The valence and conduction bands of Al₂SiO₅ are separated by around 9.4 eV. NdCuO₂ is a wide-gap material with an energy gap of 3.14 eV. The accepted value for the energy gap of Zn₂Te₃O₈ is 3.75 eV. The energy gap in Sr(SbO₃)₂ amounts to 5.0 eV. Molybdenum trioxide (MoO₃) is a semiconductor. Its energy gap is 3.0 eV. The energy gap in BaNbO₂N amounts to 1.7 eV.